| Material | Eg (eV) |
|---|---|
| CsZnErSe3 | 2.63 |
| LaErS3 | 1.6 |
| erbium chromite (ErCrO3) | 3.28 |
| ErPdSb | 0.28 |
| EuFBiS2 | 0 |
| EuGa2Te4 | 1.1 |
| EuCo2P2 | 0 |
| RbEuAsS3 | 2.0 |
| Eu(MgBi)2 | 0.3 |
| cesium europium trichloride (CsEuCl3) | 2.91 |